Cs2HgSe2
Band gap: 2.9 eV

HgGa2Se4
Band gap: 1.95 eV